[measured] HfC (Fm-3m, polycrystal, 85.3% dense): melting point = 4230 K
[measured] Sm2O3 (Im-3m): melting point = 2580 K
[measured] AlCl3 (C2/m): melting point = 466 K
[measured] C9H4Cl3IO (P-1): melting point = 386 K
[measured] F2Xe (I4/mmm): melting point = 402 K
[measured] C6H3Br3 (P212121): melting point = 395 K
[measured] ScAg2 (I4/mmm, polycrystal): melting point = 1450 K
[measured] PdPb2 (I4/mcm): melting point = 735 K
[measured] ZnTe (F-43m): melting point = 1570 K
[measured] H2SeO4 (P212121): melting point = 331 K
[measured] Sb (R-3m): melting point = 904 K
[measured] NiWO4 (P2/c): melting point = 1690 K